Take the energy gap of CuAlBr₂Cl₂ to be 4.39 eV.

For AlTh₂, the energy gap is zero.

It takes around 2.95 eV to lift an electron across the energy gap of Al₂CdSe₄.

What is the energy gap of MnAlGe? It has none, as it is a metal.

TiNi₂Al is a metallic conductor, and has no energy gap.

Another example is Al0.08In1.92Se3, with an energy gap of 1.8 eV.

Another example is CuAlGeSe₄, with an energy gap of about 2.25 eV.

For TaAl₃, the energy gap is zero.

NiAl₃ is metallic, so its energy gap is 0 eV.

Al(FeB)₂ has no energy gap: it is a metal.